EuCdGeS4 is a semiconductor. Its forbidden gap is about 2.5 eV.

Cu2CdGeSe4 has a 1.2 eV forbidden gap.

CdS (wurtzite)'s forbidden gap is around 2.42 eV.

Na6CdS4 possesses a forbidden gap of 2.92 eV.